Values from experiment

C6H6 (Pbca, film, synchrotron UV absorption, 25 K) | measured | optical gap 4.69 eV
Mo0.5W0.5Se2 (P-6m2, film, 1 layer, micro-photoluminescence, 300 K) | measured | optical gap 1.57 eV
MoSe2 (P63/mmc, monolayer, single-layer, photoluminescence, 300 K) | measured | optical gap 1.54 eV
WS2 (P63/mmc, monolayer, photoluminescence, 295 K) | measured | optical gap 2.01 eV